Table 2. Band gap of some solids
Material	$E_g$ (eV)
Pb2.2Sn0.8O4	2.5
La3TaO7	4.6
V3O5	0.62
Sr2CuO3	1.5
Si3(BiO3)4	4.35
Y2Mo4O15	3.5
C24H66N6O3Bi3I17	1.59
HgO	2.2
CaGdAlO4	4.5
AgRhO2	1.7